Experimental results

VO2 (P42/mnm, film): Slope of the rutile-to-monoclinic (metal-insulator) transition temperature of VO2 with La replacing V, from 0 to 4 at% La; mean of heating and cooling; negative means La lowers the transition temperature (it rises again at 5 at%) by measurement -> value -1.1 degC per at% La